Table 6. Forbidden gap of some solids
Material	Eg (eV)
C (diamond)	5.47
UB2C	0
plutonium sesquicarbide	0
Y2FeC4	0
Na3C3N3O3	5.06
C7H8N2O2	2.49
Sc3NiC4	0
MoC0.5	0
LiC12	0
plutonium monocarbide (PuC)	0